Measured properties

Cd (P63/mmc): Order-disorder temperature of hcp Cd with 25 at.% of the Cd replaced by Mg: hexagonal MgCd3 (D019) superlattice below, disordered hcp solid solution above, taken at the peak of the specific heat by measurement -> value 77.7 degC
AlFe3 (Fm-3m, polycrystal): D03 to B2 order-order transition temperature on heating of Al-rich Fe3Al (27 at.% Al) with 2 at.% Cr (Fe-27Al-2Cr); the temperature itself, not a shift by measurement -> value 539 degC
ZrAl3 (I4/mmm, polycrystal): Temperature at and above which the D023 (ZrAl3-type) structure transforms to D022 (TiAl3-type) on heating, with 68% of the Zr replaced by Ti; on cooling D023 forms again only at 600-650 degC by measurement -> value 1100 degC
BeO (P42/mnm): Temperature at which wurtzite (alpha) BeO transforms to tetragonal P42/mnm (beta) BeO on heating at ambient pressure; wurtzite is the stable form below it, and the reverse change on cooling comes about 20 degC lower (uncertainty 7 degC) by measurement -> value 2107 degC
Y (P63/mmc, polycrystal): Temperature at which hcp yttrium transforms to bcc at ambient pressure, where the two free energies are equal; bcc is the stable phase above it, up to melting (±8 °C) by measurement -> value 1485 degC